{"formula": "PbSe (Fm-3m, 300 K)", "source": "measured", "elastic constant C11 [GPa]": 123.7}
{"formula": "CaO (Fm-3m)", "source": "measured", "elastic constant C11 [GPa]": 219.4}
{"formula": "Cu2O (Pn-3m, cuprite, simple cubic)", "source": "measured", "elastic constant C11 [GPa]": 121}
{"formula": "As (R-3m)", "source": "measured", "elastic constant C11 [GPa]": 130.2}
{"formula": "Fe2O3 (R-3c, 298 K)", "source": "measured", "elastic constant C11 [GPa]": 355.9}
{"formula": "Fe0.65Ni0.35 (Fm-3m, 4 K)", "source": "measured", "elastic constant C11 [GPa]": 157.3}
{"formula": "InSb (F-43m, 0 K)", "source": "measured", "elastic constant C11 [GPa]": 69.18}
{"formula": "FeBiO3 (R3c, by acoustic pump-probe spectroscopy, on a single crystal)", "source": "measured", "elastic constant C11 [GPa]": 215}
{"formula": "Fe2SiO4 (Pnma)", "source": "measured", "elastic constant C11 [GPa]": 171.6}
{"formula": "SnPS3 (Pc, 293 K)", "source": "measured", "elastic constant C11 [GPa]": 45}
{"formula": "NbTiV (Im-3m)", "source": "measured", "elastic constant C11 [GPa]": 164.4}
{"formula": "Tb (P63/mmc, 295 K)", "source": "measured", "elastic constant C11 [GPa]": 67.88}
{"formula": "Bi (R-3m, 300 K)", "source": "measured", "elastic constant C11 [GPa]": 63.5}
{"formula": "Ca3TaGa3(SiO7)2 (P321, 4.2 K)", "source": "measured", "elastic constant C11 [GPa]": 159.8}
{"formula": "Sr(NO3)2 (Pa-3, at 293 K)", "source": "measured", "elastic constant C11 [GPa]": 42.5}
{"formula": "Ge (Fd-3m, 300 K)", "source": "measured", "elastic constant C11 [GPa]": 128.9}